The band gap of NaSb is around 0.82 eV. Another example is Na0.75Cu0.25In5S8, with a band gap of 1.85 eV. The accepted value for the band gap of NaNO₂ is approximately 3.14 eV. The band gap in NaBrO₃ amounts to about 4.85 eV.